E_g(Al2Ru) = 0.3 eV. Ru2Si3 (orthorhombic) has a 1.08 eV band gap. BiRu has no band gap: it is a metal. Ru2Th is metallic, so its band gap is 0 eV. Another example is ruthenium tetraphosphide, with a band gap of 0.38 eV. Take the band gap of rhodium diselenide to be 0.6 eV. What is the band gap of LaRh3? It has none, as it is a metal. CeRh is metallic, so its band gap is 0 eV. LaRh3B is a metal (E_g = 0 eV). Rh3Y7 is a metal, with no band gap.